Sr2SnO4
Band gap: 4.6 eV

Ga4B2O9
Band gap: 4.46 eV

(Al0.11Ga0.89)2O3
Band gap: 4.88 eV

SmFeO3
Band gap: 2.06 eV